Consider GePb4Se5, which has a band gap of 0.35 eV.

PbS0.5Se0.5 (E_g = 0.33 eV) is a narrow-gap material.

Pb2GeSe4 and Pb2Pd(SeO3)2Cl2 have band gaps of 1.42 and 1.96 eV, respectively.

Consider RbPbPSe4, which has a band gap of around 2.07 eV.

Lead hexaselenohypodiphosphate (Pb2P2Se6) is characterized by a band gap of about 1.88 eV.